Measured properties

When EuSe (Fm-3m, in a ↑↓↑↓ stacking of ferromagnetic (111) planes, at low temperature) is measured, the magnetic order is antiferromagnetic.
Researchers measured CePdBi (F-43m) and found that its magnetic order is antiferromagnetic.
When YCo2 (Fd-3m, an exchange-enhanced Pauli paramagnet) is measured, the magnetic order is none.
Researchers measured BaCo2(AsO4)2 (R-3, in an incommensurate pattern, at low temperature) and found that its magnetic order is antiferromagnetic.
When Pr5Si4 (P41212, at low temperature) is measured, the magnetic order is ferromagnetic.
Researchers measured Sc2MnSe4 (Fd-3m, helical, with k = (3/4, 3/4, 0), at 1.25 K, by neutron diffraction, on a powder) and found that its magnetic order is antiferromagnetic.
When CeSnAu (P63mc, at low temperature) is measured, the magnetic order is antiferromagnetic.
Researchers measured Eu5In2Sb6 (Pbam, orthorhombic Ca5Ga2As6-type) and found that its magnetic order is antiferromagnetic.
Researchers measured Cu4InMn (P63mc, at 22 K, by neutron diffraction) and found that its magnetic order is ferromagnetic.
When GdAlO3 (Pnma, in a G-type pattern, down to 0.6 K, by magnetisation measurements, on a single crystal) is measured, the magnetic order is antiferromagnetic.
Researchers measured FeBr3 (R-3, in an A-type pattern, at 4.8 K, by neutron diffraction, on a single crystal) and found that its magnetic order is antiferromagnetic.
Researchers measured CeRh3C (Pm-3m, a Pauli paramagnet, by magnetic susceptibility, on a polycrystal) and found that its magnetic order is none.